Experimental results

composition & method & unit cell \\
\hline
Zn4B6SO12 (I-43m, 140 K) & experiment & a = 7.635 Å, 9.68 Å³ per atom \\
SrCu5 (P6/mmm) & experiment & a = 5.261 Å, c = 4.058 Å, 16.21 Å³ per atom \\
Nd4In5S13 (Pbam) & experiment & a = 11.774 Å, b = 21.254 Å, c = 3.968 Å, 22.57 Å³ per atom \\
Cu3PS4 (Pmn21) & experiment & a = 7.43 Å, b = 6.46 Å, c = 6.18 Å, 18.54 Å³ per atom \\
CeReB4 (Pbam) & experiment & a = 6.013 Å, b = 11.619 Å, c = 3.626 Å, 10.56 Å³ per atom \\
Na3AlH6 (P21/c) & experiment & 10.59 Å³ per atom \\
SiGe (Fd-3m) & experiment & a = 5.537 Å \\
Co2.434Zn16.934Mn0.632 (P62, hexagonal delta-phase, hP60, 293 K) & experiment & a = 11.273 Å, c = 7.715 Å \\
SiC (R3m) & experiment & a = 3.08 Å, c = 241.9 Å, 10.35 Å³ per atom \\
Mo0.8Ta0.2S2 (P63/mmc) & experiment & a = 3.197 Å, c = 12.32 Å \\
Er3Cu4Sn4 (Immm, powder) & experiment & a = 4.405 Å, b = 6.898 Å, c = 14.533 Å \\
Ge4PbO9 (C2) & experiment & 12.59 Å³ per atom \\
EuMnAsF (P4/nmm, powder) & experiment & a = 4.123 Å, c = 9.085 Å \\
YBa2Cu3.92Li0.08O8 (Cmmm) & experiment & a = 3.868 Å \\
Ca3Ir4Ge4 (I-43m) & experiment & a = 7.582 Å \\
NiC8H12N4O2B2F8 (I4/mcm, powder, tetragonal, 10 K) & experiment & a = 9.886 Å, c = 14.662 Å \\
Eu2MnGe2S6O (P-421m, powder) & experiment & a = 9.487 Å, c = 6.179 Å \\
Ba3Fe2TeO9 (P63/mmc, 6-layer polytype, 3 K) & experiment & a = 5.754 Å, c = 14.168 Å \\
NaLaS2 (Fm-3m, 301 K) & experiment & a = 5.877 Å \\
CsLiB12H12 (Pna21, 300 K) & experiment & a = 12.405 Å, b = 12.101 Å, c = 7.237 Å, 10.45 Å³ per atom \\
TiC0.40N0.60 (Fm-3m, ceramic, rocksalt (B1), 300 K) & experiment & a = 4.27 Å \\
RbGa3P6O20 (C2221, 298 K) & experiment & a = 10.002 Å, b = 13.082 Å, c = 12.071 Å, 13.16 Å³ per atom \\
TiP (P63/mmc, powder) & experiment & a = 3.51 Å, c = 11.75 Å \\
La4MnSe6O (P63mc, 153 K) & experiment & a = 9.76 Å, c = 7.072 Å \\